Reported measurements

formula, source, unit cell
"Nb2SnC (P63/mmc, powder, 211 MAX phase, hexagonal, 300 K)", experimental, "a = 3.24 Å, c = 13.87 Å"
"MoNbTaWRu (Im-3m, disordered BCC (W type))", experimental, a = 3.2 Å
NaScO2 (R-3m), experimental, "a = 3.17 Å, c = 16.27 Å"
ErCdCu4 (F-43m), experimental, "a = 7.18 Å, 15.4 Å³ per atom"
Ta2B (I4/mcm), experimental, "a = 5.78 Å, c = 4.87 Å, 13.6 Å³ per atom"
"Mg2Pr3Sb3O14 (R-3m, powder, tripod kagome, rhombohedral pyrochlore derivative, hexagonal setting, 300 K)", experimental, "a = 7.44 Å, c = 17.56 Å"
EuTe (Fm-3m), experimental, a = 6.59 Å
Pb3SO6 (P21/m), experimental, "a = 7.17 Å, b = 5.77 Å, c = 8.04 Å"
"Na2Cu7Se4Cl4O14 (P-1, 293 K)", experimental, 15.1 Å³ per atom
"Sm3P3O14 (C2, 298 K)", experimental, 13.3 Å³ per atom
Na3BN2 (P21/c), experimental, 13.9 Å³ per atom
Ti3SiC2 (P63/mmc), experimental, "a = 3.06 Å, c = 17.62 Å, 11.9 Å³ per atom"
"BaEu2ZnO5 (Pnma, powder)", experimental, "a = 12.54 Å, b = 5.79 Å, c = 7.18 Å"
LiSiBO4 (I-4), experimental, "a = 4.38 Å, c = 6.78 Å, 9.3 Å³ per atom"
ZrO2 (P21/c), experimental, 11.7 Å³ per atom
Fe1.04Te0.73Se0.27 (P4/nmm), experimental, "a = 3.81 Å, c = 6.16 Å"